| Compound | E_g (eV) |
|---|---|
| Zn2InGaO5 | 3.23 |
| CdGaInS4 | 2.58 |